The band gap in Hg3Se2Br2 amounts to 2.22 eV.

With a band gap of 0.41 eV, Hg0.85Mn0.15Se is a narrow-gap material.

CsHgBr3's band gap is about 3.0 eV.

The band gap of mercurous iodide is 2.37 eV.

Hg4Na is a metallic conductor, and has no band gap.

Hg3Te2I2 possesses a band gap of 1.93 eV.